For TaB, the bandgap is zero. The conduction band of Sr2TaInO6 lies 3.84 eV above its valence band. How wide is the bandgap in LiNb0.25Ta0.75O3? It's 4.18 eV. SnTaS2 is a metal, with no bandgap.